Ta₂PdSe₆ is a metal, with no band gap. The accepted value for the band gap of Ge₂SeS is 1.28 eV. What is the band gap of RbTb₂CuSe₄? It is 1.62 eV. ErMo₆Se₈ has no band gap: it is a metal. Cu2.07Zn1.06Ge0.86Si0.10Se4 and HfS1.66Se0.34 have band gaps of 1.36 and 1.73 eV, respectively.